By experiment, one obtains for Gd2Zr2O7 (Fm-3m, 98.25% dense) a transverse speed of sound of 3.4 km/s.

By experiment, one obtains for Mg2SiO4 (Imma) a transverse speed of sound of 5.8 km/s.

By experiment, one obtains for CeO2 (Fm-3m, ceramic, cubic fluorite) a transverse speed of sound of 3.4 km/s.

Measurements on ZnFe2O4 (Fd-3m) yield a transverse speed of sound of 3.7 km/s.